Nb0.875Ti0.125 has an energy gap of 0 eV. It is a metal.

The conduction band of cesium titanium bromide (Cs₂TiBr₆) lies 1.8 eV above its valence band.

Ti₃S has no energy gap: it is a metal.

Ti₆Sn₅ is a metal (Eg = 0 eV).